| Compound | Band gap (eV) |
|---|---|
| Nb3Cl8 | 1.12 |
| Nb3S4 | 0 |
| NbCl5 | 2.7 |
| Nb3Te | 0 |
| Nb3Au | 0 |
| NbPRh | 0 |